Zr2Al
Band-gap energy: 0 eV

SrCo2Al9
Band-gap energy: 0 eV

MoAl3
Band-gap energy: 0 eV

AlH3
Band-gap energy: 3.72 eV

V5Al8
Band-gap energy: 0 eV

LaAlO3
Band-gap energy: 5.6 eV

AlSb
Band-gap energy: 1.6 eV

Al2Pt
Band-gap energy: 0 eV

Li3AlP2
Band-gap energy: 2.75 eV

V2AlC
Band-gap energy: 0 eV